Band gap
- PbBi2Te4: 0.2 eV
- CdTeO3: 3.9 eV
- CuTeBr: 1.4 eV
- BiGaTeO6: 3.49 eV
- LiInTe2: 1.5 eV
- PbTe0.6Se0.35S0.05: 0.31 eV